La3GaS5O exhibits a band gap of 2.3 eV.

Ga0.2In0.8P's band gap is 1.54 eV.

Ga2Se1.2Te1.8 possesses a band gap of 1.3 eV.

What is the band gap of Dy3GaS6? It is 2.8 eV.

$E_g$(Fe2Mo3O8) = 1.0 eV.

Another example is ZnFe2O4, with a band gap of about 1.9 eV.

Another example is LuFeO3, with a band gap of around 2.06 eV.

Fe2SiS4 is known to have a band gap of around 1.54 eV.

With a band gap of 2.3 eV, GeFe2O4 is a semiconductor.

Fe2P has no band gap: it is a metal.